| Material | $E_g$ (eV) |
|---|---|
| Hg2TeBr3 | 2.03 |
| Cs3Bi0.8Sb1.2Br9 | 2.45 |